Values from experiment

As measured, LiAlAg2 (Fm-3m) is found to have a unit cell of a = 6.316 Å, 15.74 Å³ per atom.
As measured, LuCo3B2 (P6/mmm) is found to have a unit cell of a = 4.959 Å, c = 3.035 Å.
LiAl2Pt (Fm-3m) was studied experimentally, and its unit cell equals a = 5.991 Å, 13.44 Å³ per atom.
As measured, C12H8O2S (C2/c, 173 K) is found to have a unit cell of 10.61 Å³ per atom.